For Ba2Cd(BO2)6, the band gap is 4.59 eV.

Another example is SrBiClO2, with a band gap of 3.5 eV.